| Compound | Eg (eV) |
|---|---|
| UFe4P12 | 0.05 |
| BaZr0.96Fe0.04O3 | 3.4 |
| Ni0.5Zn0.5Fe2O4 | 2.02 |
| Fe3C | 0 |